[measured] HfS0.4Se1.6 (P-3m1): temperature coefficient of the band gap, 140-300 K: value = -0.43 meV/K
[measured] Pb0.724Sr0.276Se (Fm-3m): temperature coefficient of the band gap, dEg/dT: value = 0.0712 meV/K